How wide is the forbidden gap in Cu2ZnSn0.1Ge0.9S4? It's 2.2 eV. BaHf0.365Zr0.635S3 is a semiconductor with a forbidden gap of around 1.89 eV. For Na₂Ga₂GeS₆, E_g = 3.29 eV. How wide is the forbidden gap in Pb₉As₄S₁₅? It's 1.6 eV. Consider iridium(IV) sulfide, which has a forbidden gap of about 0.9 eV. Indium(II) sulfide exhibits a forbidden gap of around 1.9 eV. ThSO is a semiconductor. Its forbidden gap is about 2.22 eV. Li₄MgGe₂S₇ has a 4.12 eV forbidden gap. Co₃In₂S₂ is a metal, with no forbidden gap. For copper iron tin sulfide, the forbidden gap is 1.5 eV.